| Compound | Band gap (eV) |
|---|---|
| mercury(II) bromide iodide | 2.7 |
| mercury gallium sulfide | 2.84 |
| C4H19Cs19Hg7N4Se19 | 2.1 |
| HgEuSnS4 | 2.14 |
| CsHgGdSe3 | 2.54 |
| InHg | 0 |
| CsZnHoTe3 | 2.12 |
| diholmium trisulfide | 2.58 |
| (K3I)SmB12(GaS4)3 | 2.35 |
| chromic iodide (CrI3) | 1.2 |